Band gap
- NiZr2: 0 eV
- NiCl2: 4.7 eV
- Sr2Ni0.4Zn0.6TeO6: 3.86 eV
- CsNiI3: 1.47 eV